Laboratory data

formula & method & elastic constant C33 [GPa] \\
\hline
KLiSO4 (P63, at room temperature, by ultrasonic measurement, on a single crystal) & experiment & 67 \\
MoSi2 (I4/mmm) & experiment & 514 \\
Hf (P63/mmc) & experiment & 204 \\
InSe (R3m) & experiment & 36 \\
FePd (P4/mmm, L10 ordered (CuAu type), 300 K) & experiment & 239 \\
CdSe (P63mc, at room temperature, on a single crystal) & experiment & 84 \\
TiB2 (P6/mmm, 300 K) & experiment & 458 \\
Nd (P63/mmc, 295 K) & experiment & 61 \\
CrB2 (P6/mmm, 300 K) & experiment & 343 \\
BN (P63/mmc, hexagonal layered) & experiment & 27 \\